{"formula": "Cr (Im-3m, film, 200 nm): Néel temperature (spin-density-wave antiferromagnetic order) of a 200 nm epitaxial Cr film with 7.2 at.% Co on MgO(100)", "source": "measured", "value [K]": 258}
{"formula": "GdCo5 (P6/mmm, powder): Ferrimagnetic compensation temperature (Gd and Co/Ni sublattice moments cancel) of GdCo2Ni3, with 60% of the Co replaced by Ni, taken as the magnetization minimum in 10 kOe; it rises with Ni content", "source": "measured", "value [K]": 323}
{"formula": "LaGaO3 (Pnma, powder): Temperature of the first-order orthorhombic (Pnma) to rhombohedral (R-3c) transition with 2% of La replaced by Eu; it rises with Eu content, from 428 K at 0.1% Eu", "source": "measured", "value [K]": 511}
{"formula": "RuSe2 (Pa-3): Superconducting transition temperature of pressure-metallised pyrite RuSe2 at 40 GPa, the maximum reached (a semiconductor at ambient pressure)", "source": "measured", "value [K]": 5.5}
{"formula": "Mn3NiN (Pm-3m, film, 100 nm): Néel temperature (non-collinear antiferromagnetic order, ferrimagnet-like above it) of a (001) film stretched along [001] to c = 3.894 A by biaxial in-plane compression (-0.09%, inferred from c). The unstrained target has a = 3.8805 A and T_N = 235 K", "source": "measured", "value [K]": 235}
{"formula": "Sm(MnSi)2 (I4/mmm): Temperature at which the low-temperature ferromagnetic state (Sm sublattice ordered) gives way to antiferromagnetism on warming, with 20% of Si replaced by Ge; 41 K for SmMn2Si2 in the same study", "source": "measured", "value [K]": 39}
{"formula": "TiCoO3 (R-3, polycrystal): Antiferromagnetic ordering (Néel) temperature of CoTiO3 with 20% of the Co replaced by Ni (38 K with no Ni)", "source": "measured", "value [K]": 32}
{"formula": "AlFeCo2 (Fm-3m, polycrystal): Ferromagnetic Curie temperature of Co1.75FeTi0.25Al, that is Co2FeAl with 12.5% of its Co replaced by Ti (lowered from above 1200 K in the undoped alloy of the same study)", "source": "measured", "value [K]": 1030}
{"formula": "Co3(SnS)2 (R-3m): Curie temperature, below which the Co spins order ferromagnetically along c", "source": "measured", "value [K]": 175}
{"formula": "Fe3Si (Fm-3m, powder): Ferromagnetic Curie temperature of Fe3Si without Mn, the x = 0 reference of the Fe3-xMnxSi series", "source": "measured", "value [K]": 849}
{"formula": "Si3W5 (I4/mcm): Superconducting transition temperature of W5Si3 with 20% of its W replaced by Re (W4ReSi3), raised from 2.45 K in undoped W5Si3", "source": "measured", "value [K]": 6.36}
{"formula": "Eu(AlGa)2 (I4/mmm): Néel temperature (antiferromagnetic order of Eu) with Ga on all of the Al (4d) sites, the isostructural end member EuGa4; against 19.0 K in ordered EuGa2Al2", "source": "measured", "value [K]": 16.2}
{"formula": "Zr2Co (I4/mcm, polycrystal): Bulk superconducting transition temperature of Zr2Co with 21.6% of the Co replaced by Ni (5.9 K without Ni)", "source": "measured", "value [K]": 6.1}
{"formula": "MnBiO3 (C2/c, polycrystal): Curie temperature of the ferromagnetic order in polycrystalline BiMnO3, measured on heating (99.05 K on cooling)", "source": "measured", "value [K]": 100.26}
{"formula": "K2SnCl6 (Fm-3m, powder): Temperature below which cubic Fm-3m K2SnCl6 becomes tetragonal P4/mnc (structural order of staggered SnCl6 octahedral rotations about c)", "source": "measured", "value [K]": 263}
{"formula": "CsVBr3 (P63/mmc, 25 K): Antiferromagnetic exchange constant J/kB between neighbouring V spins (S = 3/2) along the c-axis chains, from the magnetic excitation dispersion at 25 K; positive favours antiparallel spins in adjacent V planes, with an energy of 2J S_i·S_j for each pair (uncertainty 3 K)", "source": "measured", "value [K]": 99}